Some typical values of the bandgap are 3.2 eV for CoC2(SN)2, 0 eV for CoGeY, 0 eV for CoU6, 0 eV for CeCoSi, 0.43 eV for cobalt triphosphide and 0 eV for Co2CrAl.